| Material | $E_g$ (eV) |
|---|---|
| Cs2HgSe2 | 2.9 |
| Hg3Te2Br2 | 2.7 |
| CuHgSCl | 1.52 |
| Cs2HgSn3Se8 | 1.96 |
| KHg | 0 |
| Cs2HgSe2(H2O)2 | 2.4 |
| Tl2Hg3Se4 | 1.57 |
| K2Hg3Ge2S8 | 2.7 |
| KHgSb | 0.2 |
| SrHgSnS4 | 2.72 |